Laboratory data

K3YF6 (P21/c) by measurement -> unit cell a = 6.338 Å, b = 6.543 Å
MoS1.4Se0.6 (P63/mmc) by measurement -> unit cell a = 3.194 Å
K2SnH2Cl4O (Pnma, 100 K) by measurement -> unit cell a = 11.923 Å, b = 9.077 Å, c = 8.174 Å, 22.12 Å³ per atom
Ba3Sn2O7 (I4/mmm, powder) by measurement -> unit cell a = 4.129 Å, c = 21.46 Å
CaFe4As3 (Pnma, orthorhombic, SDW state, 15 K) by measurement -> unit cell a = 11.852 Å, b = 3.735 Å, c = 11.549 Å
AgC2O4N2H8Cl (P21/c, 293 K) by measurement -> unit cell 9.78 Å³ per atom
Ca2MnWO6 (P21/c, powder, 10 K) by measurement -> unit cell b = 5.653 Å
NaYI4O12 (Cc, 293 K) by measurement -> unit cell 15.15 Å³ per atom